MnCd4Te5 is a semiconductor whose forbidden gap is 1.72 eV.

Lutetium manganite's forbidden gap is approximately 1.1 eV.

Manganese thiogallate is a wide-gap material whose forbidden gap is 3.47 eV.

For Zn0.25Mn0.75Ga2Se4, $E_g$ = 2.52 eV.